Cu2.06Zn1.02Ge0.57Si0.41Se4
Bandgap: 1.54 eV

Cu2MnGeS4
Bandgap: 2.21 eV